Consider K₂SrTa₂O₇, which has a band gap of approximately 3.8 eV. It takes 2.35 eV to lift an electron across the band gap of Rb₆Ta₄S₂₅.